Laboratory data

compound	melting point (lab-measured) [K]
Fe (Im-3m)	1811
AlCo (Pm-3m)	1913
CsO2 (Fm-3m)	723
C2N2Se3 (Pnma, powder)	407
LiBO2 (P21/c)	1118
C18H10S2 (P21/c)	596
PbO (Pbcm)	1160
C9H6FNO3S (P-1)	342
Cu4Si2NiS7 (C2, polycrystal)	1227
InSb (F-43m)	798
CsCl (Fm-3m)	918.1
CsHg2 (Imma)	481